Experimental results

[experimental] CsPb2Cl5 (I4/mcm): Linear compressibility along c (perpendicular to the layers), -(1/c) dc/dP, in the low-pressure limit, from hydrostatic compression up to about 4.2 GPa; positive means that c shrinks: value = 56.3 1/TPa
[experimental] KCdAg3(CN)6 (P312, powder): linear compressibility along c under hydrostatic pressure: value = -21 1/TPa